With a band gap of 2.72 eV, Cs2Ag2SnS4 is a semiconductor. AgAsS2 is a semiconductor with a band gap of 2.08 eV. AgAlGeSe4's band gap is around 2.02 eV. The band gap of AgGaS2 is approximately 2.7 eV. E_g(Ag8SiSe6) = 0.97 eV. ErAgGe is a metal, with no band gap.